Measured properties

SiNi (P213, powder): Decrease in the ambient-pressure volume of NiSi on going from the MnP-type Pnma phase to the FeSi-type P213 phase (positive means P213 is the denser) by measurement -> value 6 %
SrCuO2 (Cmcm): Shrinkage of the unit-cell volume when 10% of the Sr is replaced by Ca, relative to undoped SrCuO2 (positive means a smaller cell) by measurement -> value 1 %
TiPt3 (Pm-3m, (111) face): Contraction of the first interlayer spacing at the clean (111) surface of a bulk TiPt3 crystal, relative to the bulk spacing (positive means contraction; spacing 2.23 ± 0.03 Å). The topmost layer was pure Pt and the layers below had the bulk composition by measurement -> value 0.9 %
Re (P63/mmc, (0001) face): Change in the spacing between the first and second atomic layers of the clean Re(0001) surface, relative to the bulk spacing of 2.23 Å (negative is a contraction; uncertainty ±0.8%) by measurement -> value -4.3 %
GaN (P63mc, film): Lower limit on the share of implanted Ca atoms (1e15 per cm2) that lie on or near Ga sites in GaN; the share is the same before and after annealing at 1100 degC by measurement -> value 80 %
TaGe2 (P6222, powder): Increase in the c/a ratio of C40 TaGe2 when Al replaces Ge, at nominal x = 0.8 in TaAl(x)Ge(2-x) (40% of the Ge; positive means c/a grows). For x from 0 to 0.4, c/a stays almost constant while a and c both shrink by measurement -> value 1.5 %
Ru (P63/mmc, surface, (100) face, hcp, 430 K): d12 change relative to bulk spacing, clean short termination (negative = contraction) by measurement -> value -10 %
Ni (Fm-3m): Pd-Pd atomic pair distance in fcc Ni with 50 at.% Pd (Ni50Pd50), relative to the ideal distance of the undistorted average fcc lattice of that alloy; positive means longer by measurement -> value 1.4 %
ZrCoH3 (Cmcm, powder): Share of the deuterium atoms that sit on the minority 8e interstitial site in Ni-free ZrCoD3, the reference for the ZrCo1-xNixD3 series; it falls as Ni replaces Co by measurement -> value 3.8 %
Bi (R-3m, (10-11) face, 113 K): Relaxation of the spacing between atomic layers 1 and 2 at the clean Bi (10-11) surface (rhombohedral (100), terminated by the short spacing), as a percentage of the bulk short spacing of 1.74 A; negative is a contraction; uncertainty 1.7 points by measurement -> value -10.2 %
NiSi2 (Fm-3m, film): Upper limit on the solubility of Pt in place of Ni in NiSi2: less than this amount of Pt enters the disilicide in films formed by reaction with silicon by measurement -> value 1 %
Ar (Fm-3m, 81.3 K): Approximate excess (positive = hcp is greater) of c13 in hcp argon with 6.5% O2 at 81.3 K over the value got by converting pure fcc argon's elastic constants to hcp axes; the other constants agree within error, and the excess may come from either the structure or the O2 by measurement -> value 8 %
MnCr2O4 (Fd-3m, film, 55 nm, 20 K): Size of the strain-induced anisotropic part of the Mn and Cr L-edge X-ray magnetic circular dichroism, as a percentage of the isotropic part (approximate; zero for an unstrained cubic crystal), in a (001) MnCr2O4 film under about 0.9% compressive biaxial strain (strain -0.9%, tensile positive), at 20 K in 0.5 T. It is a spectral anisotropy, not a change in the saturation moment by measurement -> value 10 %
CdO (Fm-3m, film): Increase in the carrier (electron) mobility of a CdO film on doping with 2% Gd, relative to the undoped film (positive = higher than undoped; approximate) by measurement -> value 92 %
AlAs (F-43m): Decrease in volume when AlAs transforms from zinc blende to the NiAs structure, at 7 GPa (positive: the NiAs phase is denser; uncertainty ±1 percentage point) by measurement -> value 17 %
Nb3Pt (Pm-3n, powder): Increase of the cubic lattice constant of Nb3Pt when Nb/Pt antisite disorder is frozen in by rapid quenching from 1800 °C (Tc falls to 7.1 K), relative to the annealed, well-ordered sample. Positive is expansion; the change is close to the measurement error by measurement -> value 0.02 %
UO2 (Fm-3m, film): Contraction (positive is shrinkage) of the UO2 (111) plane spacing after 1.2 min·bar of H2 at 80 °C, which the authors ascribe to hydrogen entering the lattice. The amount and site of H were not measured, so it is not shown to replace O, and a trace of higher oxide was reduced at the same time by measurement -> value 0.1 %
Zr2CS (P63/mmc, powder): Change in the bond length from Zr to the carbon-site atom when all the C of Zr2CS is replaced by B (Zr-B in isostructural Zr2SB against Zr-C in Zr2SC; full replacement, not a dilute dopant; positive means longer) by measurement -> value 3.5 %
SiC (P63mc, 4-layer polytype, 295 K): Rise in room-temperature thermal conductivity on going from hexagonal 4H-SiC (along c, earlier measurements) to zinc blende 3C-SiC (isotropic, measured at over 500 W/(m K)); approximate, positive means 3C conducts better by measurement -> value 40 %
Te2Pd (P-3m1): Increase in the Hall carrier concentration of PdTe2 at 2 K on raising hydrostatic pressure to 2.07 GPa (approximate, nearly linear; 1.5-1.7e22 per cm3 at the lowest pressure, 0.25 GPa) by measurement -> value 20 %
ZrTe3 (P21/m): Approximate contraction of the lattice constant b (the chain axis) when all the Zr in ZrTe3 is replaced by Hf (isostructural HfTe3 against ZrTe3); positive means shorter by measurement -> value 0.63 %
Pt (Fm-3m): Linear size misfit of Au in fcc Pt, 100*(1/a_Pt)*(da/dx), with x the atomic fraction of Pt replaced by Au; positive means the lattice expands. From the measured lattice constants of pure Pt and Pt with 5.0 at% Au (about +0.031% in a per at% Au) by measurement -> value 3.12 %
CaGeO3 (P-1): Share of tetrahedral site T1 occupied by Si in wollastonite-type CaGeO3 with 15% of all Ge replaced by Si (above 15% means that Si prefers this site) by measurement -> value 20.9 %
Te2Pd (P-3m1, 300 K): In-plane resistivity at 300 K under 2.49 GPa of hydrostatic pressure, as an approximate percentage of its ambient-pressure value; below 100 means pressure lowers the resistivity by measurement -> value 80 %
SiC (F-43m, 6-layer polytype, powder): Volume reduction from zinc-blende to rocksalt SiC at 66.6 GPa (positive means rocksalt is smaller) by measurement -> value 17.4 %
Ni (Fm-3m, (110) face): Expansion of the spacing between the second and third atomic layers of Ni(110), as a percentage of the bulk spacing (positive means expanded; uncertainty 1) by measurement -> value 3.1 %
NaFeAs (P4/nmm, powder, 298 K): Approximate contraction of the c lattice constant when 20% of the Fe in NaFeAs is replaced by Co, relative to undoped NaFeAs (positive means c shrinks) by measurement -> value 0.8 %
Pd (Fm-3m, film): In-plane tensile strain of the Co layers (stretch of the in-plane Co interatomic distance, ±0.5) in a (111) multilayer of 13 periods of 10 Å Co and 11 Å Pd, about five planes of each; the in-plane distance grows as the Co layers get thinner by measurement -> value 3.6 %
Sr2RuO4 (I4/mmm): Approximate relative decrease of the superconducting transition temperature under 1.2 GPa of hydrostatic pressure, compared with ambient pressure (positive: Tc is lower under pressure) by measurement -> value 36 %
CoPt (P4/mmm, nanostructure): Degree of L1_0 chemical order, from the X-ray (110) superlattice intensity, in 4 nm CoPt particles with a nominal 20% of the Co replaced by Sb: 34.76 ± 8.04%, up from 16.36 ± 5.52% in undoped particles given the same 1000 °C anneal and furnace cooling. The order is limited by diffusion and is not an equilibrium value by measurement -> value 34.76 %
Y (Im-3m, powder, 300 K): Volume change (the source's ΔV/V0) when yttrium goes from the distorted-fcc phase (hR24) to the Fddd phase (oF16) near 106 GPa at 300 K; negative means that Fddd is denser by measurement -> value -1.8 %
CuBiSeO (P4/nmm, polycrystal, 295 K): Shortening of the Bi-chalcogen distance when all the Se in BiCuSeO is replaced by S (BiCuSeO to BiCuSO; positive means shorter) by measurement -> value 2.1 %